Values from experiment

## ZnS (F-43m, film): Nearest-neighbour Se-Zn bond length around Se on the S site in zinc-blende ZnS0.68Se0.32 (uncertainty 0.01 A; 2.45 A in pure ZnSe in the same study)
Measured results
value: 2.43 A

## Bi2TeSe2 (R-3m, powder): Lattice constant a (hexagonal axes) of rhombohedral Bi2Se2Te compressed to 7.9 GPa
Measured results
value: 4.0361 A

## Sm2MnNiO6 (P21/c, film): Out-of-plane lattice constant (long axis c of the P21/n cell) of a film with 19% Ni/Mn antisite disorder (Ni and Mn swapped, by EXAFS); unchanged within the 0.003 A error from 7.608 A at 5%
Measured results
value: 7.609 A

## BeO (P63mc): Lattice constant a under 2.2 GPa of hydrostatic pressure (down from 2.6983 Å at ambient pressure)
Measured results
value: 2.6883 A

## SnO2 (P42/mnm, film): Out-of-plane (002) spacing, c/2, under about 0.6% biaxial compression in the (001) plane (d110 = 3.331 A); unstrained bulk has d002 = 1.593 A and d110 = 3.350 A
Measured results
value: 1.599 A

## NiO (R-3m, film): Cubic (rock-salt cell) lattice constant of an annealed NiO film with 1.9 at.% Nb (about 3.8% of the cations); slightly larger than the 4.1775 A of the undoped film made alike
Measured results
value: 4.1794 A

## Ti3GeC2 (P63/mmc, powder, 295 K): Lattice constant c under a quasi-hydrostatic pressure of 12.05 GPa at room temperature, down from 17.80 A at zero pressure
Measured results
value: 17.47 A

## InP (F-43m): In-P nearest-neighbour bond length in In0.50Ga0.50P (50% of the In replaced by Ga), shortened from 2.531 A in pure InP
Measured results
value: 2.512 A

## AgI (P63mc, powder): Ag-I bond length in zinc blende (gamma) AgI, from its cubic lattice constant; slightly shorter than the 2.814 A that the same source gives for wurtzite (beta) AgI
Measured results
value: 2.808 A

## WO3 (P21/c, 1200 K): Lattice constant a of the tetragonal P4/nmm phase of WO3 at 1200 K
Measured results
value: 5.3031 A

## ScPO4 (I41/amd): Mean (Sc,Y)-O bond length of the eightfold site with about 4% of the Sc replaced by Y, up from the 2.206 A quoted for pure ScPO4 (2.336 A in YPO4)
Measured results
value: 2.21 A

## K2PdBr4 (P4/mmm, 290 K): Mean Pd–halogen bond length over the shared Br/Cl site in K2PdBr3.06Cl0.94 (24% of Br replaced by Cl), shorter than the 2.444 Å of pure K2PdBr4
Measured results
value: 2.422 A